Eg(stannous bromide (SnBr2)) = 3.4 eV.

Take the energy gap of H4Pb3C4Br4O4 to be approximately 3.71 eV.